[measured] MgB2 (P6/mmm): Sc-poor edge of the miscibility gap in Mg1-xScxB2: Sc dissolves on the Mg site up to this nominal share (±1), above which samples separate into low-doped and high-doped phases (reacted at 950-1280 °C): value = 2 % of Mg sites replaced by Sc